The forbidden gap of BaNb2P2O11 is around 3.55 eV.

BaNbO2N possesses a forbidden gap of 1.7 eV.